The valence and conduction bands of BaHfN2 are separated by about 2.17 eV.

$E_g$(trihafnium tetranitride) = 1.8 eV.

The band gap in strontium hafnium oxide (SrHfO3) amounts to 6.1 eV.

HfMo2 has a band gap of 0 eV. It is a metal.